Cu₇GeSe₅I is a semiconductor with a bandgap of 1.37 eV. The accepted value for the bandgap of Cu₂CdSiS₄ is approximately 2.45 eV. CeCu₂Si₂ is a metal ($E_g$ = 0 eV). For NdCuTeO, $E_g$ = 2.26 eV.